Table 5. Band gap of some solids
Material	$E_g$ (eV)
Nb3Sb	0
Sr3.00N0.92O0.060Sb1.00	1.15
Cs3Sb1.48Bi0.52Cl9	2.83
RuSb	0
ScNiSb	0.38
NaSbS2	1.73